Q: What ordered moment has been measured for TbFe3(BO3)4 (P3121, roughly, at 2 K, by neutron diffraction, on a powder, for Tb)?
A: 8.6 μB.

Q: What ordered moment has been measured for KUO3 (Pm-3m, roughly, at a low temperature, by neutron diffraction, on a powder, for U)?
A: 0.2 μB.

Task: give the experimental result for RuBr3 (R-3, powder, BiI3-type honeycomb, for Ru, 3 K).
Answer: ordered moment 0.74 μB

Task: give the experimental result for USiPd (Pnma, at 3.5 K, by neutron diffraction, on a powder, for U).
Answer: ordered moment 1.4 μB